The band gap of titanium hydride (TiH2) is 0 eV, as it is metallic.

Titanium(IV) telluride (TiTe2) is a metallic conductor, and has no band gap.

NiTi is a metallic conductor, and has no band gap.

Titanium digermanide is a metal ($E_g$ = 0 eV).

Titanium trialuminide has a band gap of 0 eV. It is a metal.

Consider CeTi2O6, which has a band gap of about 2.7 eV.